Measured properties

As measured, Mn3Cu0.85In0.15N0.87 (Pm-3m, 295 K) is found to have a unit cell of a = 3.916 Å.

As measured, Na3SbSe4 (I-43m) is found to have a unit cell of a = 7.501 Å, 26.38 Å³ per atom.

Ni0.25Co0.75Al2O4 (Fd-3m, nanostructure) was studied experimentally, and its unit cell equals a = 8.105 Å.

Mg2SiO4 (Pnma) was studied experimentally, and its unit cell equals a = 10.198 Å, b = 5.979 Å, c = 4.749 Å, 10.34 Å³ per atom.

Eu2H16S3O20 (C2/c, 293 K) was studied experimentally, and its unit cell equals 10.00 Å³ per atom.

As measured, C6H5ClNO3 (P-1, 90 K) is found to have a unit cell of 9.96 Å³ per atom.

As measured, Sn0.985Pb0.015 (I41/amd) is found to have a unit cell of a = 5.839 Å, c = 3.184 Å.

LuPO4 (I41/amd) was studied experimentally, and its unit cell equals a = 6.792 Å, c = 5.954 Å.

As measured, C5H5ON5 (P21/c, 293 K) is found to have a unit cell of 9.55 Å³ per atom.

HfBrN (Pmmn) was studied experimentally, and its unit cell equals a = 3.561 Å, b = 4.117 Å, c = 8.644 Å, 21.12 Å³ per atom.

BaLiB3S6 (Cc) was studied experimentally, and its unit cell equals 22.00 Å³ per atom.

As measured, CaV2P2O10 (Fdd2, 293 K) is found to have a unit cell of a = 11.795 Å, b = 15.784 Å, c = 7.19 Å, 11.15 Å³ per atom.

EuH2 (Pnma) was studied experimentally, and its unit cell equals a = 6.239 Å, b = 3.796 Å, c = 7.196 Å, 14.20 Å³ per atom.

As measured, Ni0.72Au0.28 (Fm-3m, nanostructure) is found to have a unit cell of a = 3.74 Å.

As measured, V5NiH20NO22 (P-1, 173 K) is found to have a unit cell of 9.16 Å³ per atom.

As measured, H9C5Br3O2 (P21/m, 200 K) is found to have a unit cell of 12.35 Å³ per atom.